With a bandgap of approximately 1.55 eV, Ag2In2GeSe6 is a semiconductor. Cs2CdGe3S8 is known to have a bandgap of 3.38 eV. Mn0.55Zn0.45GeN2 exhibits a bandgap of 2.6 eV. Cu6Ge6O18 has a 3.47 eV bandgap. What is the bandgap of CeNiGe3? It has none, as it is a metal. What is the bandgap of Cu2EuGeS4? It is 2.32 eV. The valence and conduction bands of cobalt orthogermanate are separated by about 3.16 eV. For GeIrLa, the bandgap is zero. GeS0.63Se0.37 and silver metagermanate have bandgaps of 1.42 and 1.8 eV, respectively.